Sr1.31Pb0.69GeSe4 ($E_g$ = 1.65 eV) is a semiconductor.

Pb₅S₂I₆ has a band gap of about 1.8 eV.

For CuPbAsS₃, $E_g$ = 1.33 eV.

Li₂PbSiS₄ has a 2.51 eV band gap.

PbHg₃Ti₄O₁₂'s band gap is 2.12 eV.

Consider Pb₂P₂S₆, which has a band gap of 2.57 eV.

PbTe0.5Se0.35S0.15 is a narrow-gap material whose band gap is about 0.33 eV.

It takes around 0.27 eV to lift an electron across the band gap of PbSe.

It takes 2.55 eV to lift an electron across the band gap of PbBiO₂Cl.

Pb₂TiOF(SeO₃)₂Cl's band gap is around 3.34 eV.